Band gap
- BaZnSnS4: 3.25 eV
- BaCdGeSe4: 1.77 eV
- BaGe2: 1.0 eV
- Ba5In4Te4S7: 2.13 eV
- BaHgSnS4: 2.77 eV
- BaHf0.176Zr0.824S3: 1.88 eV